What is the band gap of PrZnAsO? It is approximately 1.9 eV. For KFe2As2, the band gap is zero. SrRbFe4As4 is metallic, so its band gap is 0 eV. What is the band gap of LaRh2As2? It has none, as it is a metal.